Some typical values of the bandgap are 0.25 eV for SiBiTe3, 1.33 eV for CuBiSeCl2, 1.23 eV for KBiS2 (alloy) and 2.63 eV for ErV2BiO8.